In the laboratory, Fe3C (Pnma, powder, 300 K) shows a linear thermal expansion coefficient of 4.33 10⁻⁶/K.

According to lab measurements, Yb0.3Co4Sb12 (Im-3, doped, filled skutterudite, 300 to 800 K) has a linear thermal expansion coefficient of 10.5 10⁻⁶/K.

In the laboratory, ZnS (F-43m, 300 K) shows a linear thermal expansion coefficient of 6.71 10⁻⁶/K.

In the laboratory, Na0.99FeO2 (R-3m, powder, O3-type layered, in the basal plane, 300 K) shows a linear thermal expansion coefficient of 10.7 10⁻⁶/K.

According to lab measurements, NiO (Fm-3m, 298 K) has a linear thermal expansion coefficient of 9.98 10⁻⁶/K.

According to lab measurements, LaRhC2 (P41, powder, along c, 295 K) has a linear thermal expansion coefficient of 5.2 10⁻⁶/K.

In the laboratory, Pd (Fm-3m, 298 K) shows a linear thermal expansion coefficient of 11.8 10⁻⁶/K.

According to lab measurements, Pb (Fm-3m, 298 K) has a linear thermal expansion coefficient of 28.9 10⁻⁶/K.

According to lab measurements, ZrH2 (I4/mmm, polycrystal, 297 to 573 K) has a linear thermal expansion coefficient of 9.3 10⁻⁶/K.

According to lab measurements, CdSe (P63mc, along c, 300 K) has a linear thermal expansion coefficient of 2.76 10⁻⁶/K.

According to lab measurements, Mn (I-43m, 293 K) has a linear thermal expansion coefficient of 22.7 10⁻⁶/K.

In the laboratory, HfC (Fm-3m, polycrystal, 298 to 885 K) shows a linear thermal expansion coefficient of 6.59 10⁻⁶/K.

According to lab measurements, Cu2PHO5 (Pnnm, along c, 298 to 748 K) has a linear thermal expansion coefficient of 9 10⁻⁶/K.

In the laboratory, CePO4 (P21/c, polycrystal, 293 to 1273 K) shows a linear thermal expansion coefficient of 9.9 10⁻⁶/K.

According to lab measurements, SiC (P63mc, 4-layer polytype, 300 K) has a linear thermal expansion coefficient of 2.35 10⁻⁶/K.

In the laboratory, BN (P63/mmc, powder, along c, 273 to 1073 K) shows a linear thermal expansion coefficient of 40.5 10⁻⁶/K.